- MgTiO3 (R-3, powder): Slope dP/dT of the boundary, near 20 GPa, at which ilmenite-type MgTiO3 turns into its high-pressure phase (inferred to be perovskite, recovered as LiNbO3 type); negative means the transition pressure falls on heating; from unreversed quench runs: value (lab-measured) -0.008 GPa/K
- Mg2Si (Fm-3m): Temperature derivative of the isothermal bulk modulus, (dB/dT) at constant pressure, of cubic antifluorite Mg2Si, from an equation-of-state fit to measured pressure-volume-temperature data (uncertainty 0.004 GPa/K, with B = 46(3) GPa). It equals B squared times the pressure derivative of the volume thermal expansion coefficient, so the negative sign means that thermal expansion falls as pressure rises: value (lab-measured) -0.013 GPa/K
- Cr (Im-3m, powder): Pressure-temperature cross term dK0/dT of bcc Cr, from a fit to P-V-T X-ray data valid up to 65 GPa and 2100 K (uncertainty 0.009 GPa/K); thermodynamically it equals K squared times the pressure derivative of the volume expansion coefficient, so negative means expansion falls under pressure: value (lab-measured) -0.022 GPa/K
- Os (P63/mmc): Temperature slope dK/dT of the isothermal bulk modulus of hcp osmium (K0 = 435 GPa, uncertainty in slope 0.009 GPa/K), fitted to X-ray volumes measured up to 15 GPa and 1273 K. It equals K^2 times the pressure slope of the volume thermal expansion coefficient, so the negative sign means that expansion falls under pressure: value (lab-measured) -0.061 GPa/K